Laboratory data

As measured, In0.53Ga0.47Bi0.0318As0.9682 (F-43m, zinc blende, spectrophotometry (transmission)) is found to have a band gap of 0.5 eV. As measured, TbTaO4 (C2/c, optical transmittance) is found to have a band gap of 4.0 eV. As measured, Ge2SeS (Pnma, polarised absorption and photoreflectance (direct transition)) is found to have a band gap of 1.4 eV. Sb2Se3 (Pnma, film, orthorhombic, UV-vis absorbance) was studied experimentally, and its band gap equals 1.1 eV. As measured, In0.42Ga0.58N (P63mc, wurtzite, optical absorption) is found to have a band gap of 2.1 eV. As measured, AgGaS2 (Pna21, nanostructure, UV-vis absorption edge) is found to have a band gap of 2.8 eV. As measured, Cd0.9Zn0.1Te0.96Se0.04 (F-43m, spectroscopic ellipsometry) is found to have a band gap of 1.5 eV. As measured, GaFeO3 (Pna21, film, orthorhombic, spectroscopic ellipsometry, 300 K) is found to have a band gap of 2.3 eV. SrS2 (C2/c, nanostructure, diffuse reflectance) was studied experimentally, and its band gap equals 2.5 eV. Cd2GaAgS4 (Pmn21, 300 K) was studied experimentally, and its band gap equals 2.1 eV. RbAu(IO3)4 (C2) was studied experimentally, and its band gap equals 2.5 eV. AlGaO3 (R-3c, XPS energy-loss onset) was studied experimentally, and its band gap equals 6.5 eV. As measured, LiCl (Fm-3m) is found to have a band gap of 9.4 eV. SnSe (Pnma, orthorhombic GeS type) was studied experimentally, and its band gap equals 0.9 eV. PbS (Fm-3m, nanostructure, 7 nm) was studied experimentally, and its band gap equals 0.6 eV. Ba5Nb4O15 (P-3m1, nanostructure, diffuse reflectance) was studied experimentally, and its band gap equals 3.9 eV.